Laboratory data

Researchers measured B2CCo2Tm (I4/mmm, fitted above 7 K, from a modified Curie–Weiss fit, on a polycrystal) and found that its effective paramagnetic moment is 7.6 μB. Researchers measured DyTaO4 (C2/c) and found that its effective paramagnetic moment is 10.71 μB. When DyInPt (P-62m, from the magnetic susceptibility, on a single crystal) is measured, the effective paramagnetic moment is 10.7 μB. Researchers measured Pr2Pt3Si5 (Ibam, fitted above 100 K, from the magnetic susceptibility, on a polycrystal) and found that its effective paramagnetic moment is 3.39 μB. When PuPd3 (Pm-3m, roughly, from a modified Curie–Weiss fit, on a polycrystal) is measured, the effective paramagnetic moment is 1 μB. When YbPdAs (P-62m, fitted from 20 to 300 K, from the magnetic susceptibility, on a polycrystal) is measured, the effective paramagnetic moment is 4.3 μB. Researchers measured Ce2RhIn8 (P4/mmm, in the basal plane, with the field along a, fitted above 50 K, by magnetic susceptibility, on a single crystal) and found that its effective paramagnetic moment is 2.5 μB. Researchers measured DyAgGe (P-62m, from the magnetic susceptibility, on a single crystal) and found that its effective paramagnetic moment is 10.4 μB. Researchers measured ErTaO4 (P2/c, fitted from 50 to 300 K, by a Curie–Weiss fit, on a polycrystal) and found that its effective paramagnetic moment is 9.55 μB. Researchers measured HoNiSb (F-43m, from the magnetic susceptibility) and found that its effective paramagnetic moment is 10.7 μB. When GdInRh (P-62m, by magnetic susceptibility, on a polycrystal) is measured, the effective paramagnetic moment is 8 μB. When YbPd2Si2 (I4/mmm, from the magnetic susceptibility) is measured, the effective paramagnetic moment is 4.5 μB. Researchers measured EuPtAs (I41md, in the basal plane, at high temperatures, from a Curie–Weiss fit of susceptibility, on a single crystal) and found that its effective paramagnetic moment is 8.03 μB. When BaGdCuSe3 (Cmcm, from a Curie–Weiss fit) is measured, the effective paramagnetic moment is 7.85 μB. Researchers measured GdInO3 (P63cm, fitted from 50 to 300 K, from a Curie–Weiss fit, on a powder) and found that its effective paramagnetic moment is 7.95 μB. Researchers measured UAu2Si2 (I4/mmm, in the basal plane, fitted above about 60 K, from the magnetic susceptibility, on a single crystal) and found that its effective paramagnetic moment is 3.05 μB. When CsYbSe2 (P63/mmc, in the basal plane, fitted from 250 to 300 K, from a Curie–Weiss fit, on a single crystal) is measured, the effective paramagnetic moment is 4.34 μB. When CeRhC2 (P43, fitted from 200 to 350 K, from the magnetic susceptibility, on a polycrystal) is measured, the effective paramagnetic moment is 2.6 μB.